| Material | $E_g$ (eV) |
|---|---|
| BaCu₃GaS₄ | 2.2 |
| BaHf0.45Zr0.55S3 | 1.88 |
| BaSe₃ | 1.6 |
| Ba₃SiO | 0.62 |
| BaHf0.365Zr0.635S3 | 1.89 |
| Cu₂BaSiSe₄ | 2.62 |